Forbidden gap
- La5Cu6.33O4S7: 2.0 eV
- Cu₂Lu: 0 eV
- Ca₃Cu₂O₄Cl₂: 1.4 eV
- Cu₂PbSiS₄: 1.69 eV